Band gap
- NiTe2: 0 eV
- NdTe2: 0.48 eV
- Cd0.9432Zn0.0568Te: 1.55 eV
- GeBi4Te7: 0.21 eV